Rubidium hexaiodotellurate(IV) (Rb₂TeI₆) ($E_g$ = 1.43 eV) is a semiconductor. The band gap in chromium(III) iodide amounts to 1.2 eV. Take the band gap of Sb0.4Bi0.6SeI to be approximately 1.34 eV. $E_g$(rubidium iodide) = 6.1 eV. The valence and conduction bands of holmium sesquisulfide are separated by 2.58 eV. The band gap of HoMo₆S₈ is 0 eV, as it is metallic. Cu₃HoS₃ exhibits a band gap of approximately 1.65 eV. The band gap in holmium manganite amounts to 1.35 eV. The band gap of holmium bismuthide is 0 eV, as it is metallic. How wide is the band gap in Ho₃GaS₆? It's about 3.03 eV.